| Compound | Bandgap (eV) |
|---|---|
| AsP | 0.23 |
| Cd3P2 | 0.55 |
| MgSiP2 | 2.03 |
| CdSiP2 | 2.2 |
| GaP0.2As0.8 | 1.65 |
| Li3PO4 | 8.0 |